Consider K4GeSe4, which has a band gap of 2.46 eV. Another example is Li0.2Na0.8AsSe2, with a band gap of approximately 1.57 eV. The accepted value for the band gap of KGaGeSe4 is 2.32 eV. It takes 3.0 eV to lift an electron across the band gap of Na6ZnSe4. What is the band gap of silver aluminum diselenide? It is approximately 2.55 eV. It takes 2.2 eV to lift an electron across the band gap of Al0.66In1.34Se3.